RuW is metallic, so its band gap is 0 eV. Tungsten hemiboride (W₂B) has no band gap: it is a metal. The band gap in Li₄WO₅ amounts to 4.0 eV. CsLi0.2W1.8O6 exhibits a band gap of about 3.5 eV.